[experimental] LaNb0.85Sb0.15O4 (C2/c, 323 K): unit cell = b = 11.565 Å
[experimental] SrPdPb (Pnma, 295 K): unit cell = a = 7.646 Å
[experimental] Ga2NiO4 (Fd-3m): unit cell = a = 8.258 Å
[experimental] La5Re3NiO16 (P-1): unit cell = 12.87 Å³ per atom
[experimental] C4H4NO (P-1, 293 K): unit cell = 9.05 Å³ per atom
[experimental] KMnF4 (P21/c): unit cell = 14.23 Å³ per atom
[experimental] Nd2MgGe2 (P4/mbm): unit cell = a = 7.41 Å, c = 4.36 Å
[experimental] TiGePt (Pnma): unit cell = a = 6.381 Å, b = 3.891 Å, c = 7.503 Å
[experimental] B5H12C3NO10 (P-1, 120 K): unit cell = 9.06 Å³ per atom
[experimental] Ho2Si4N6C (P21/c, powder, monoclinic, pseudohexagonal cell, P21/c setting): unit cell = a = 5.934 Å, b = 9.9 Å, c = 11.873 Å
[experimental] Na2Cu2TeO6 (C2/m): unit cell = a = 5.706 Å, b = 8.675 Å, c = 5.938 Å
[experimental] K3PS4 (Pnma): unit cell = a = 9.1 Å, b = 10.51 Å, c = 9.01 Å, 26.93 Å³ per atom